[experimental] Tl6TeO6 (R-3): unit cell = a = 9.57 Å, c = 9.35 Å, 19.0 Å³ per atom
[experimental] Nd2SnS5 (Pbam, 293 K): unit cell = a = 7.77 Å, b = 11.22 Å, c = 3.93 Å